The band gap in CsHf0.5W1.5O6 amounts to 3.5 eV. What is the band gap of PbO (tetragonal)? It is 1.9 eV. For lanthanum(III) molybdate (La2Mo3O12), Eg = 3.6 eV. Ti0.995V0.005O2 is characterized by a band gap of about 3.21 eV. For LiNb0.94Ta0.06O3, the band gap is 3.87 eV. For RbCdCO3F, the band gap is 5.35 eV.